Cu2BaSnSe3S ($E_g$ = 1.55 eV) is a semiconductor.

Barium thioaluminate (BaAl2S4) is characterized by a gap of 4.1 eV.

Cu0.68Ga0.64Ge0.35S2 has a gap of 2.3 eV.

The gap in CuSbPbS1.5Se1.5 amounts to approximately 1.06 eV.